Measured properties

| formula | unit cell, measured |
|---|---|
| Zr0.33Hf0.67SiO4 (I41/amd) | c = 5.962 Å |
| H4PtC2Cl2 (P-1, 293 K) | 14.11 Å³ per atom |
| SnF4 (I4/mmm, powder) | a = 4.044 Å |
| LiAlSe2 (Pna21, powder) | b = 8.264 Å |
| Sn0.95In0.04Ga0.04Te (Fm-3m, doped, cubic rock salt) | a = 6.315 Å |
| GaCuS2 (I-42d) | a = 5.356 Å, c = 10.483 Å |
| Cd41Ir8 (R-3, 293 K) | a = 14.896 Å, c = 16.034 Å, 20.96 Å³ per atom |
| Cr2TeO6 (P42/mnm, powder) | c = 9.014 Å |
| EuRh2Si2 (I4/mmm, powder, 10 K) | a = 4.083 Å, c = 10.192 Å |
| LaSbSe (P21/c, monoclinic distorted variant of the ZrSiS-type structure, 300 K) | a = 4.251 Å, b = 18.434 Å, c = 6.015 Å |
| CsPr2CuSe4 (Cmcm, 293 K) | c = 14.656 Å |
| BaZrO3 (Pm-3m, film, 298.15 K) | a = 4.183 Å |
| Sm2InGe2 (P4/mbm, 120 K) | a = 7.381 Å, c = 4.264 Å |
| Tl2CdGeTe4 (I-42m) | c = 7.077 Å |
| SrSeO4 (P21/c) | 14.52 Å³ per atom |
| MgSO4 (Pnma, powder, 300 K) | a = 8.583 Å |
| AlBO3 (R-3c) | a = 4.464 Å, c = 13.745 Å |
| H5C2N5 (Pbca, 164 K) | a = 5.378 Å, b = 11.086 Å, c = 13.58 Å, 8.43 Å³ per atom |
| C16H10HgN4O2 (P-1, 85 K) | 10.44 Å³ per atom |
| Sc6OsTe2 (P-62m, polycrystal, 295 K) | a = 7.66 Å |
| Cs2HgBr4 (Pnma, 295 K) | a = 10.27 Å, b = 7.946 Å, c = 13.935 Å, 40.61 Å³ per atom |
| H12PtC4N2Cl4 (Cmce, 173 K) | a = 12.073 Å, b = 8.698 Å, c = 10.151 Å, 11.59 Å³ per atom |
| Cs3W2Cl9 (P63/mmc) | a = 7.384 Å, c = 17.093 Å, 28.83 Å³ per atom |
| Al3Pb5F19 (I4/mcm) | a = 14.29 Å, c = 7.23 Å, 13.67 Å³ per atom |
| SrTi(PO4)2 (C2/c) | a = 16.462 Å, b = 5.172 Å, c = 8.119 Å |
| Rb5Li6B11O22 (C2, 153 K) | 12.34 Å³ per atom |
| LiFe2Rh3O8 (F-43m) | a = 8.435 Å |
| Nb3Ge (Pm-3n, film) | a = 5.143 Å |
| Mn3Sb (Pm-3m) | a = 4.002 Å |
| Sr3Ta6Si4O26 (P-62m) | a = 8.913 Å, c = 7.633 Å, 13.47 Å³ per atom |
| ZnH8(N2Cl)2 (C2/m) | a = 8.99 Å, b = 7.92 Å, c = 4.13 Å |
| FeSnRh2 (I4/mmm) | a = 4.15 Å, c = 6.91 Å |